Ca3Rh4Sn13 has a band gap of 0 eV. It is a metal.

For ScCuCa0.03O2, E_g = 3.9 eV.

CaNi2 has no band gap: it is a metal.

What is the band gap of Ca2.5Sr0.5Ti2O7? It is 3.9 eV.

The band gap in Ca3WO6 amounts to 3.6 eV.

CaPtAs has no band gap: it is a metal.

For Ca4Bi6O13, E_g = 2.82 eV.

E_g(Ca3Mn2O7) = 1.29 eV.

The band gap of Pb0.4Ca0.3Sr0.3MoO4 is 3.4 eV.

For Ca2P2O7, the band gap is about 8.3 eV.